What is the gap of SrZnSnS₄? It is 2.83 eV. YbCdSn is a metal (E_g = 0 eV). SrCdSnS₄ is a semiconductor. Its gap is 2.05 eV. Take the gap of Cs2SnCl5.11Br0.89 to be 4.42 eV. Cs2SnBr4.25Cl1.75 has a gap of 3.33 eV. The conduction band of Cs₂CdSn₃Se₈ lies around 2.16 eV above its valence band. The conduction band of BaHgSnSe₄ lies about 1.98 eV above its valence band. The gap in Si0.096Ge0.882Sn0.022 amounts to about 0.74 eV. Cu2Sn0.5Si0.5S3 exhibits a gap of approximately 1.4 eV. The gap in Cu2.05Mn0.98Sn0.99Se4 amounts to 1.21 eV.